For Cd0.9432Zn0.0568Te, the band gap is approximately 1.55 eV.

Cd0.9766Zn0.0234Te has a wider band gap (1.51 eV) than TeI (α) (1.32 eV).

Nickel orthotellurate is a semiconductor. Its band gap is about 2.6 eV.

The accepted value for the band gap of Ba2ZnTeO6 is 3.52 eV.

Rhodium ditelluride has no band gap: it is a metal.